For Nb2Be17, the energy gap is zero.

What is the energy gap of Nb5SiB2? It has none, as it is a metal.

For OsNb, the energy gap is zero.

SrNb2O6 has a 4.18 eV energy gap.